formula	unit cell (measured)
Gd4NdSi4 (Pnma, orthorhombic, 300 K)	a = 7.515 Å, b = 14.804 Å, c = 7.786 Å
LuNi2 (Fd-3m, powder)	a = 7.064 Å
Zn2SnO4 (Fd-3m)	a = 8.67 Å
KAs4IO6 (P6/mmm)	a = 5.281 Å, c = 9.169 Å
CeRhSb (Pnma)	a = 7.415 Å, b = 4.619 Å, c = 7.857 Å
NH13ZnC4P2O6 (P-1, 130 K)	9.31 Å³ per atom
Mo0.15Nb0.20Re0.15Ta0.30W0.20 (Im-3m, body-centred cubic solid solution)	a = 3.21 Å
Fe0.85Co0.15Si (P213, cubic B20, 300 K)	a = 4.481 Å
Sr2CoGe2O7 (P-421m, powder, 295 K)	a = 8.169 Å, c = 5.325 Å
LiNb0.75Ta0.25O3 (R3c)	a = 5.148 Å, c = 13.822 Å
K2ZnBr4 (P21/m)	b = 7.508 Å
Na2TiF6 (P-3m1)	a = 9.2 Å, c = 5.13 Å, 13.93 Å³ per atom
Fe3C (Pnma, 4 K)	a = 5.085 Å, b = 6.736 Å, c = 4.514 Å, 9.66 Å³ per atom
GeO2 (P42/mnm)	a = 4.395 Å, c = 2.86 Å, 9.21 Å³ per atom
SnB2O3F2 (P31m)	a = 4.507 Å
Ce23Ni7Mg4 (P63mc)	a = 9.974 Å, c = 22.521 Å